Measured properties

| composition | unit cell, measured |
|---|---|
| Zn3BPO7 (Cm) | 10.90 Å³ per atom |
| Sb2O3 (Pccn, powder, beta, orthorhombic valentinite, 20 K) | a = 4.891 Å, b = 12.43 Å, c = 5.406 Å |
| AsS (P21/c, 296 K) | 24.91 Å³ per atom |
| SrRu4As12 (Im-3, polycrystal) | a = 8.521 Å |
| SiO2.03H0.06 (P42/mnm, 4-layer polytype) | a = 4.183 Å, c = 2.665 Å |
| La2Ti2SiO9 (C2/m) | 12.42 Å³ per atom |
| CsEuBr3 (Pnma, 299 K) | a = 8.303 Å, b = 11.785 Å, c = 8.242 Å, 40.32 Å³ per atom |
| Ti2AlN (P63/mmc, powder) | a = 2.987 Å |
| ZrC (Fm-3m) | a = 4.693 Å |
| Cr3GeN (P-421m) | a = 5.375 Å, c = 4.012 Å, 11.59 Å³ per atom |
| C2H4O3N4S (P21/c, 120 K) | 10.69 Å³ per atom |
| MgH16C6O8 (P21/c, 293 K) | 8.87 Å³ per atom |
| BeH2O2 (P212121, 5 K) | a = 4.526 Å, b = 4.631 Å, c = 7.019 Å, 7.36 Å³ per atom |
| Ba0.4Eu0.6TiO3 (Pm-3m, 94% dense, 295 K) | a = 3.94 Å |
| V2Ge0.5As0.5C (P63/mmc, 293 K) | a = 3.06 Å, c = 11.784 Å |
| Y2CrSbO7 (Fd-3m, powder, pyrochlore, Cr/Sb disordered, 300 K) | a = 10.162 Å |